Experimental results

composition, source, formation enthalpy [kJ/mol]
"SbPt (P63/mmc, 298.15 K)", measured, -105
CdTe (F-43m), measured, -101
"MnS (Fm-3m, 298 K)", measured, -214
"YCl3 (C2/m, 298.15 K)", measured, -1018
"MnSiO3 (P-1, rhodonite (triclinic pyroxenoid), 298.15 K)", measured, -1321
"TlAg9Te5 (R-3c, 298 K)", measured, -201.5
"YMg (Pm-3m, powder)", measured, -25.2
"Mg5Pd2 (P63/mmc, Mg5Pd2 intermetallic, 298 K)", measured, -328
"PrO2 (Fm-3m, powder)", measured, -959
"AlHO2 (Cmc21, powder, 298 K)", measured, -994.2
"Mg3N2 (Ia-3, 298 K)", measured, -462
"NaBrO3 (P213, 298.15 K)", measured, -334.1
"BiSBr (Pnma, give or take 0.02, at 298 K, from decomposition pressures)", measured, -168
"WC (P-6m2, powder, 298.15 K)", measured, -40.16
"NaNH2 (Fddd, powder, 298.15 K)", measured, -123.8
"ZnCO3 (R-3c, powder, 298.15 K)", measured, -818.7
"NaH (Fm-3m, at 298 K, from a table of selected values)", measured, -56.3
"UBi (Fm-3m, 298.15 K)", measured, -117.2
In2Se3 (R3m), measured, -275.8
"BaMoO4 (I41/a, powder, 298.15 K)", measured, -1547
"NbMn2 (P63/mmc, C14 Laves, MgZn2-type, 298 K)", measured, -45.04
"LaZn5 (P6/mmm, give or take 0.039, at 298 K, by solution calorimetry in tin)", measured, -188
"Pt3Sn (Pm-3m, 298 K)", measured, -200.8
"BaSi2 (Pnma, powder)", measured, -140
"CoO (Fm-3m, powder, rock salt, 298.15 K)", measured, -238.5
"Pb3O4 (P42/mbc, 298 K)", measured, -718.6
"KBr (Fm-3m, 298 K)", measured, -394
"In4Te3 (Pnnm, powder, 298.15 K)", measured, -235.5
YH2 (Fm-3m), measured, -225
"NaCeF4 (P-6, 298 K)", measured, -2306
"ThSiO4 (P21/c, by oxide melt solution calorimetry)", measured, -2111
"PuAl3 (R-3m, 9-layer polytype)", measured, -180.7